Q: What unit cell has been measured for KTe (P-62m)?
A: a = 9.66 Å, c = 6.48 Å, 43.7 Å³ per atom.

Q: What unit cell has been measured for SnH16C4I4N2O2 (Pnma, 296 K)?
A: a = 13.01 Å, b = 19.62 Å, c = 6.39 Å, 14.0 Å³ per atom.

Task: give the experimental result for C5H2NS3 (P-1, 295 K).
Answer: unit cell 14.6 Å³ per atom

Task: give the experimental result for Ba3MnN3 (P63/m).
Answer: unit cell a = 8.05 Å

Task: give the experimental result for Mn2FeSi (F-43m, polycrystal, 295 K).
Answer: unit cell a = 5.67 Å

Task: give the experimental result for Tb5Pd2In4 (Pbam, powder, 295 K).
Answer: unit cell a = 18.16 Å, b = 8 Å, c = 3.65 Å

Task: give the experimental result for SmCu4.75Al7.25 (I4/mmm, 298 K).
Answer: unit cell a = 8.75 Å, c = 5.15 Å

Q: What unit cell has been measured for Zn2TaN3 (P63mc)?
A: a = 3.4 Å, c = 5.4 Å.

Q: What unit cell has been measured for BaH2O2 (P21/c, 50 K)?
A: 12.7 Å³ per atom.

Q: What unit cell has been measured for Ca3TaGa3Si2O14 (P321)?
A: a = 8.11 Å, c = 4.98 Å.

Task: give the experimental result for Sb2S3 (Pnma, powder).
Answer: unit cell a = 11.33 Å

Q: What unit cell has been measured for Sr3ErRhO6 (R-3c, powder)?
A: a = 9.76 Å, c = 11.29 Å.